C4H10N2O4
Band gap: 5.1 eV

Bi2O3 (α)
Band gap: 2.85 eV

NdO
Band gap: 0 eV

ZrO2
Band gap: 5.8 eV